PdSe2 (Pbca, 295 K): Interlayer compression force constant (layer spacing times C33) of PdSe2 after its change to the cubic pyrite phase at 6 GPa, up from about 10 N/m in the orthorhombic Pbca phase at ambient pressure; approximate, and includes the stiffening due to the pressure itself | experimental | value 35 N/m